| Crystal | $E_g$ (eV) |
|---|---|
| BaPrCuS3 | 2.1 |
| Pr | 0 |